UMn₂ is a metal, with no gap.

For Cs₄MnSb₂Cl₁₂, the gap is around 2.98 eV.

Consider Na₈Mn₂(Ge₂Se₆)₂, which has a gap of approximately 1.95 eV.

NiMn is a metallic conductor, and has no gap.

Cd0.89Mn0.11Te has a gap of 1.75 eV.

Mn₅SiB₂ has a gap of 0 eV. It is a metal.